Some typical values of the bandgap are 0 eV for CoTa2, 4.81 eV for Sr4Ta2O9, 4.0 eV for CaTa2O6, 4.54 eV for RbNdTa2O7, 3.8 eV for PbTa4O11 and 0 eV for OsTa.